CdSe (P63mc, nanostructure, wurtzite, photoluminescence) | lab-measured | band gap 1.7 eV